Band-gap energy
- barium triselenide: 1.6 eV
- rhodium diselenide (RhSe₂): 0.6 eV
- BaIn₂Se₄: 2.62 eV
- CsSmGeSe₄: 2.2 eV